It takes approximately 3.66 eV to lift an electron across the band gap of Li2BaGeS4. With a band gap of 0.98 eV, La0.92Bi1.08S3 is a semiconductor. Na2SrSiS4 is a wide-gap material with a band gap of around 3.87 eV. The band gap in Er3GaS6 amounts to 3.08 eV. Na2Ga2SiS6 has a band gap of 3.93 eV. The conduction band of Tl2Sn(AsS3)2 lies 1.68 eV above its valence band.